NaYbO2
Bandgap: 4.5 eV

YbCuAl
Bandgap: 0 eV

ytterbium dirhodium disilicide
Bandgap: 0 eV

NaYbSe2
Bandgap: 1.9 eV